Cu2.95SbSe4 is a narrow-gap material. Its band gap is 0.29 eV. CuIn0.88Ga0.12Se2 is known to have a band gap of approximately 1.02 eV.